LaAlO₃ possesses a gap of about 5.6 eV. LaI₂ is a metal, with no gap. KCuLa₂S₆ is a semiconductor with a gap of approximately 2.4 eV. LaOs₄P₁₂ is a metallic conductor, and has no gap. LaB₄ is a metal ($E_g$ = 0 eV). With a gap of about 1.86 eV, ZnLa₂Se₄ is a semiconductor.